| Compound | Energy gap (eV) |
|---|---|
| CrO₃ | 2.0 |
| Cu₂OSeO₃ | 2.5 |